How wide is the gap in Cu6Si6O18? It's about 3.52 eV.

Li2CuMo2O8 has a gap of approximately 1.54 eV.